Reported measurements

- Al (Fm-3m, powder): Cubic lattice constant at 25 degC of Al with 0.37 at.% Ge in solid solution, up from 4.0413 kX in pure Al (1 kX = 1.00202 angstrom): value (experimental) 4.0418 kX